CsNdNb2O7 is a wide-gap material whose band gap is 3.64 eV.

It takes approximately 3.7 eV to lift an electron across the band gap of Cs2Nb4O11.

The valence and conduction bands of Cs2SnI5.28Br0.72 are separated by around 1.29 eV.

The valence and conduction bands of CsHgBr3 are separated by around 3.0 eV.

The band gap is 3.4 eV in CsPb2Br5, against 2.0 eV in Cs2O.

Cs3Sb2Br9 is a semiconductor. Its band gap is around 2.36 eV.

Cs2Au2I6 is a semiconductor with a band gap of 1.31 eV.

Cs is a metal ($E_g$ = 0 eV).

Take the band gap of Cs2HgSe2 to be around 2.9 eV.